It takes 3.58 eV to lift an electron across the band gap of Ba0.75Sr1.25ZnWO6.

Cs₂ZnSn₃Se₈ exhibits a band gap of approximately 2.12 eV.

For K₁₀Zn₄Ge₄S₁₇, the band gap is 3.34 eV.

Zinc germanate (Zn₂GeO₄)'s band gap is approximately 4.68 eV.

NaLiZnS₂ has a band gap of 3.41 eV.

With a band gap of around 2.22 eV, Cu1.93Zn0.98Si1.03Se4 is a semiconductor.

For Ag₂ZnGeS₄, the band gap is around 2.5 eV.

With a band gap of approximately 1.28 eV, ZnCr₂Se₄ is a semiconductor.

MgZn is a metal (E_g = 0 eV).

SrZn₂P₂ exhibits a band gap of 1.7 eV.